Some typical values of the band gap are 0 eV for YPd2B2C, 0 eV for KC6, 0 eV for ThPd2B2C, 3.37 eV for SnC2(SN)2, 5.06 eV for NaH4C3N3O4, 0 eV for NbC, 4.96 eV for Rb2HC3N3O3, 0 eV for UB2C, 5.0 eV for C10H8 and 0 eV for NbC0.5.